For lithium calcium aluminium fluoride, Eg = 12.65 eV. Antimony trifluoride (SbF3) is a wide-gap material. Its band gap is about 4.3 eV. The band gap of lanthanum sulfofluoride is approximately 2.8 eV. For yttrium oxide fluoride, the band gap is 7.2 eV. Going from Ba2SnS3F2 to lithium strontium hexafluoroaluminate, the band gap rises from 3.21 eV to 10.4 eV.